- C14H18CoN2O5 (P1, 200 K): unit cell (measured) 11.35 Å³ per atom
- LiGaSi2O6 (C2/c, 298 K): unit cell (measured) 10.12 Å³ per atom
- GaAs (P63mc, 4-layer polytype, nanostructure): unit cell (measured) a = 3.99 Å, c = 13.096 Å
- Fe3.125Co0.175Ge (P63/mmc): unit cell (measured) a = 5.173 Å, c = 4.219 Å